Reported measurements

composition & method & value [%/kbar] \\
\hline
NiC2(SN)2 (C2/m, powder): relative change of the Néel temperature with pressure, up to 8.4 kbar & experiment & 2.3 \\